composition	value (experimental) [eV]
C (Fd-3m): Height above the valence band maximum of the level suggested to be the (+/0) charge transition of the single carbon vacancy in diamond (second of two DLTS results quoted)	1.13
Cu (Fm-3m): Arrhenius activation energy for diffusion of dilute Co impurity atoms in fcc Cu, measured from 640 to 848 K (a positive barrier for Co transport, not a heat of solution)	2.22
TlInTe2 (I4/mcm): Activation energy of conduction from a defect level in p-type TlInTe2 with excess Te (TlInTe2.04, Te taken to be interstitial): the larger of the values along and across the chains, against 0.35 eV without excess Te	0.32
BiClO (P4/nmm, nanostructure): Apparent indirect band gap of BiOCl with oxygen vacancies made by annealing in helium at 300 °C, down from 3.24 eV as prepared or annealed in oxygen (the gap itself, not a shift; strongest EPR vacancy signal of the 200-300 °C anneals, concentration not measured; narrowing attributed to band tailing)	2.95
GaSe (P63/mmc): Shallower of two acceptor levels in Zn-doped p-type GaSe (0.005 to 0.5 at.% Zn in the melt), as height above the valence band top; tied to a 1.63 eV emission band that grows with Zn content	0.12
CdS (F-43m, film): Band-gap bowing parameter b of zinc-blende CdS(x)Te(1-x) films over the whole range 0 ≤ x ≤ 1, from the fit Eg = 1.500 - 0.743x + 1.703x² eV with x the S fraction; positive b means the gap lies below the straight line between CdTe and CdS, so replacing some S in CdS by Te lowers the gap	1.703
Li2O2 (P63/mmc, powder): Activation energy of long-range charge transport in microcrystalline Li2O2, from the total dc conductivity on heating. Conduction is mainly ionic and presumed to go by lithium vacancies; the value is the migration enthalpy plus any enthalpy needed to form free vacancies	0.88
AlCuS2 (I-42d, 10 K): Photon energy of the broad photoluminescence band at 10 K in Al-rich CuAlS2 (Cu0.97Al1.03S2), well below the 3.55 eV free-exciton line; attributed, with the help of calculations, to recombination between Al-on-Cu antisite donors and Cu-vacancy acceptors	2.1
UO3 (P212121): Experimental band gap of cubic delta-UO3 (Pm-3m, ReO3 type). This is the gap of the delta phase itself, not a difference; the source lists no experimental gap for the P212121 high-pressure phase	2.17
LiCSN (Pnma, polycrystal): Migration enthalpy of a Li vacancy in anhydrous LiSCN (a barrier, positive; not a formation energy), from a cube-root-law fit to conductivity measured up to 261 °C with a constant defect interaction	0.8
CaF2 (Fm-3m, 10.7 K): Photon energy of the emission peak that dilute Cd2+ on Ca sites (about 0.1-0.3 mol%) introduces in CaF2, near 10 K, excited in the 9.25 eV Cd band. Assigned to triplet-to-singlet luminescence of the lattice-relaxed Cd centre (Cd+ beside a self-trapped hole); strongly Stokes-shifted, not a band-edge emission	4.2
C (Fd-3m): Height above the valence band maximum of the level suggested to be the (+/0) charge transition of the single carbon vacancy in diamond (first of two DLTS results quoted)	1.25
GaSe (P63/mmc): Height above the valence band top of the shallow acceptor level in Sb-doped p-type GaSe, from the temperature dependence of the Sb-enhanced 1.66 eV luminescence band (positive is into the gap; Sb amount and site not stated)	0.09
GaCuS2 (I-42d, film): Optical (sub-gap absorption) energy of the Fe-induced intermediate band in CuGa1-xFexS2 with x = 0.05 (5% of Ga replaced by Fe); the undoped film's direct gap is 2.43 eV	1.75
InAs (F-43m): Bowing parameter b of the band gap of InAs1-xNx (N replacing As), from gaps measured for x from 0 to 0.0088; a positive b means the gap lies below the straight line between InAs and InN by b x(1-x); uncertainty 0.6 eV	7.3
BP (F-43m, film): Bowing parameter (±0.2 eV) of the lowest, indirect band gap of free-standing BxGa1-xP at the Ga-rich end (boron fraction up to 6%, so 94% or more of the B of BP replaced by Ga). The sign is as printed; negative here goes with a gap that falls as B is added to GaP	-6.2